For Gd4Sb3, the band gap is zero. CeSbSe2O is characterized by a band gap of 0.6 eV. InSbSe3 exhibits a band gap of about 1.1 eV. Pb9Sb22S42 (Eg = 1.48 eV) is a semiconductor. It takes 0.54 eV to lift an electron across the band gap of KSnSb. For KSb5S8, Eg = 1.82 eV. For Ca5In2Sb6, the band gap is about 0.64 eV. Cobalt triantimonide is a narrow-gap material with a band gap of approximately 0.23 eV. The band gap of Sr(ZnSb)2 is around 0.27 eV. IrSb2 is a semiconductor whose band gap is 0.98 eV.